Q: What saturation moment per atom has been measured for EuIn2As2 (P63/mmc, 2 K)?
A: 1.38 μB.

Task: give the experimental result for Mn2FeSbO6 (R-3, ceramic, ilmenite-type, Fe/Sb disordered, 10 K).
Answer: saturation moment per atom 0.435 μB

Q: What saturation moment per atom has been measured for Ca2CrSbO6 (P21/c, polycrystal, 2 K)?
A: 0.235 μB.

Q: What saturation moment per atom has been measured for NaGdS2 (R-3m, powder, 0.5 K)?
A: 1.8 μB.